[experimental] Cu3TaSe4 (P-43m, polycrystal): pressure coefficient of the optical band gap, 0-5.5 GPa: value = -0.032 eV/GPa